Values from experiment

Ti (P63/mmc, polycrystal, 300 K): Lattice constant c of Ti after the change from hcp to the omega phase (P6/mmm), at 300 K and ambient pressure (hcp Ti from the same stock has c = 4.6850 A) by measurement -> value 2.8291 A
GaN (P63mc, film): Length of the basal (off-axis) Sc-N bonds in wurtzite ScxGa1-xN at x = 0.012, longer than the 1.947 A of the same Ga-N bonds in pure GaN by measurement -> value 2.046 A
GaPO4 (P3121, powder): Lattice constant b of GaPO4 in the low-cristobalite C2221 form instead of the quartz-type P3121 form; the value for the C2221 phase itself, not a difference by measurement -> value 6.9624 A
Fe(SbS2)2 (Pnma): Shortest Fe-S bond of the FeS6 octahedron (apical Fe-S2) at 7.41 GPa hydrostatic pressure and room temperature, down from 2.430 A at ambient pressure by measurement -> value 2.329 A
YGa2 (P6/mmm, powder): Lattice constant a under a hydrostatic pressure of 1.40 GPa (4.19 A at zero pressure) by measurement -> value 4.177 A
NiSi (Pmmn, polycrystal, 295 K): Lattice constant c (the longest axis) of Pmmn NiSi under 17.7 GPa of quasi-hydrostatic pressure at room temperature, down from 4.701 A at zero pressure by measurement -> value 4.609 A
Sr5Sn3 (I4/mcm, 293 K): Mean distance from the 4-fold-site Sr to the mixed Si/Sn atoms of the 8-fold dumbbell site in Sr5Si1.25Sn1.75, where Si replaces 63% of the Sn on that site (shorter than the 3.404 A in pure Sr5Sn3) by measurement -> value 3.3612 A
La2O3 (Ia-3, powder): Lattice constant a of La2O3 in the cubic C-type phase (Ia-3, 16 formula units per cell), the unchanged structure for comparison with the hexagonal A-type phase by measurement -> value 11.4 A
B13C2 (R-3m, 293 K): Hexagonal lattice constant a under quasi-hydrostatic compression of 30 GPa, down from 5.5962 Å at ambient pressure by measurement -> value 5.4134 A
MnTe (P63/mmc, powder, 250 K): Lattice constant a of antiferromagnetic MnTe at 250 K under 1 GPa hydrostatic pressure: 4.112 A, down from 4.139 A at ambient pressure and 250 K by measurement -> value 4.112 A
Li7Sn2 (Cmmm, 200 K): Sn-Sn dumbbell bond length in Li-deficient Li7Sn2 with the Li 2a site about two thirds vacant (Li6.67Sn2, about 1 Li in 21 missing); longer than with that site empty by measurement -> value 3.0131 A
K (Im-3m): Cubic lattice constant of bcc K under a pressure of 1.2 GPa (uniform compression, not biaxial strain), down from 5.328 A at zero pressure by measurement -> value 4.936 A
CaMoO4 (I41/a): Lattice constant c of scheelite CaMoO4 under a hydrostatic pressure of 5.71 GPa, down from 11.425 A at ambient pressure by measurement -> value 11.119 A
AlHO2 (Pmn21, powder): Mean Al-O bond length at 9.2 GPa in the 74% deuterated crystal, down from 1.925 A at ambient pressure by measurement -> value 1.896 A
NbN (P63mc, powder): Lattice constant c of NbN in the hexagonal epsilon phase (P63/mmc, four formula units per cell) at ambient conditions; the value of that phase itself, not a difference from wurtzite by measurement -> value 11.25 A
TiCdO3 (Pna21, powder, 4 K): Amplitude of the polar GM4- distortion mode that takes non-polar Pnma CdTiO3 to the ferroelectric Pna21 structure at 4 K (AMPLIMODES convention; zero in Pnma) by measurement -> value 0.1889 A